Measured properties

TiN (Fm-3m, 298 K) by measurement -> heat capacity 37.1 J/(mol K)
BeAlSiO4(OH) (P21/c, 298.15 K) by measurement -> heat capacity 126.8 J/(mol K)
FeSe2 (Pnnm, 298.15 K) by measurement -> heat capacity 72.9 J/(mol K)
Fe3Se4 (C2/m, 298.15 K) by measurement -> heat capacity 220.1 J/(mol K)
Li2O (Fm-3m, 298.15 K) by measurement -> heat capacity 54.09 J/(mol K)
RbBO2 (R-3c, 298.15 K) by measurement -> heat capacity 74.08 J/(mol K)
Ca2Fe2O5 (Pnma, 298.15 K) by measurement -> heat capacity 192.9 J/(mol K)
Al2O3 (R-3c, 298.15 K) by measurement -> heat capacity 79 J/(mol K)
ZnO (P63mc, 300 K) by measurement -> heat capacity 40.44 J/(mol K)
YPO4 (I41/amd, 298.15 K) by measurement -> heat capacity 99.24 J/(mol K)
FeS (P-62c, 298.15 K) by measurement -> heat capacity 50.5 J/(mol K)
SrCu2Sb2 (P4/nmm, 300 K) by measurement -> heat capacity 124 J/(mol K)